The gap in TbV2BiO8 amounts to 2.62 eV.

MnV2O6 exhibits a gap of 1.31 eV.

For V, the gap is zero.

The gap of K2V3O8 is 0.5 eV.

Lu0.5Tb0.5VO4 is known to have a gap of about 3.0 eV.

Take the gap of Ca3V2O8 to be approximately 3.55 eV.